LaRhSi
Bandgap: 0 eV

RhGe4
Bandgap: 0 eV

Sc6RhTe2
Bandgap: 0 eV

NbPRh
Bandgap: 0 eV

Rh2Y3
Bandgap: 0 eV

CeRh2
Bandgap: 0 eV

RhAsSb
Bandgap: 0.4 eV

RuS1.92
Bandgap: 1.29 eV

ruthenium diselenide
Bandgap: 0.9 eV

PrRu4Sb12
Bandgap: 0 eV